Cobalt monoboride (CoB) has a band gap of 0 eV. It is a metal.

Ga4B2O9 is characterized by a band gap of approximately 4.46 eV.

What is the band gap of Zr0.75Nb0.25B2? It has none, as it is a metal.

With a band gap of about 3.91 eV, KSr4B3O9 is a wide-gap material.

YRh3B is metallic, so its band gap is 0 eV.

What is the band gap of LuB2C2? It has none, as it is a metal.